Lu0.5Ho0.5VO4 has a band gap of about 3.68 eV.

For YVO3, the band gap is 1.7 eV.

Take the band gap of ScV0.3P0.7O4 to be 3.94 eV.

NdVO4 (zircon) has a 3.72 eV band gap.

Na3VS4 possesses a band gap of approximately 2.1 eV.

The band gap of VSi2 is 0 eV, as it is metallic.